Bandgap
- SrZnGeS₄: 3.63 eV
- Cu1.93Zn0.98Si1.03Se4: 2.22 eV
- Ag₂ZnGeS₄: 2.5 eV
- zinc silicon diphosphide: 2.1 eV